Gap
- CsNdNb2O7: 3.64 eV
- CsPbBr0.9Cl2.1: 2.72 eV
- Cs2SnCl2.57Br3.43: 3.51 eV
- Cs4MnSb2Cl12: 2.98 eV